| Crystal | Bandgap (eV) |
|---|---|
| Sr2Sb2Se3O2 | 1.72 |
| Li2In2GeSe6 | 2.3 |
| InSbSe3 | 1.1 |
| Pb2TiOF(SeO3)2Cl | 3.34 |
| HfS0.8Se1.2 | 1.54 |
| Cu2HgSnSe4 | 0.17 |
| LaS0.254Se0.746F | 2.28 |
| silicon monoarsenide (SiAs) | 1.45 |
| Al2(FeSi)3 | 0.18 |
| beryllium aluminium silicate (Be3Al2Si6O18) | 8.9 |